Task: give the experimental result for CeRu2Ge2 (I4/mmm).
Answer: Sommerfeld coefficient 20 mJ/(mol K²)

Task: give the experimental result for LaPtGe (I41md, from 3.2 to 7.7 K, by heat capacity, on a polycrystal).
Answer: Sommerfeld coefficient 7.1 mJ/(mol K²)

Task: give the experimental result for SrBi3 (Pm-3m, from the heat capacity, on a single crystal).
Answer: Sommerfeld coefficient 10 mJ/(mol K²)

Q: What Sommerfeld coefficient has been measured for NpIr2 (Fd-3m, in the normal state above the Néel temperature)?
A: 230 mJ/(mol K²).

Q: What Sommerfeld coefficient has been measured for LuPd3 (Pm-3m, give or take 0.5, from 2 to 8 K, by relaxation calorimetry, on a polycrystal)?
A: 3.5 mJ/(mol K²).

Task: give the experimental result for PtSbS (P213, from 2 to 4.5 K, from the heat capacity, on a polycrystal).
Answer: Sommerfeld coefficient 4.2 mJ/(mol K²)

Q: What Sommerfeld coefficient has been measured for NbNi2Sn (Fm-3m)?
A: 4 mJ/(mol K²).

Task: give the experimental result for YbAl3 (Pm-3m, roughly, from the specific heat).
Answer: Sommerfeld coefficient 40 mJ/(mol K²)

Task: give the experimental result for PtTe (R-3m, from 0.63 to 2.3 K, from the heat capacity, on a single crystal).
Answer: Sommerfeld coefficient 3 mJ/(mol K²)

Q: What Sommerfeld coefficient has been measured for Sc (P63/mmc)?
A: 10 mJ/(mol K²).

Task: give the experimental result for ScPdSi (Pnma, from 1.9 to 6 K, from the heat capacity, on a polycrystal).
Answer: Sommerfeld coefficient 4.9 mJ/(mol K²)

Task: give the experimental result for Fe2Ge2Yb (I4/mmm, from the heat capacity).
Answer: Sommerfeld coefficient 200 mJ/(mol K²)

Q: What Sommerfeld coefficient has been measured for Mn3Si (Fm-3m, roughly, at low temperatures, from the heat capacity, on a polycrystal)?
A: 69 mJ/(mol K²).

Task: give the experimental result for Cd (P63/mmc, from the heat capacity).
Answer: Sommerfeld coefficient 0.69 mJ/(mol K²)

Task: give the experimental result for Ti2CuS4 (Fd-3m, below 10 K, by relaxation calorimetry, on a polycrystal).
Answer: Sommerfeld coefficient 24 mJ/(mol K²)

Task: give the experimental result for SrNi5As3 (Cmcm, at low temperatures, from the heat capacity, on a single crystal).
Answer: Sommerfeld coefficient 16 mJ/(mol K²)